Bandgap
- KCa2Nb3O10: 3.5 eV
- K0.3MoO3: 0.15 eV